Sr2MnGe2OS6 is characterized by a band gap of about 3.2 eV. With a band gap of 1.75 eV, manganese pyrovanadate (Mn2V2O7) is a semiconductor. Calcium manganite possesses a band gap of 1.55 eV. The accepted value for the band gap of LaMnPO is 1.0 eV.